Some typical values of the forbidden gap are 0 eV for Y₅Si₃, 0.75 eV for Mg2Ge0.6Si0.4, 1.3 eV for Cu2ZnSn0.8Si0.2Se4, 0 eV for VSi₂, 0 eV for YIr₂Si₂, 3.33 eV for AgLaSiS₄ (P21/c), 5.0 eV for Si₂Al₄O₄N₄, 2.63 eV for AgGaSiSe₄, 1.83 eV for MgSiAs₂ and 0 eV for RuSiTa.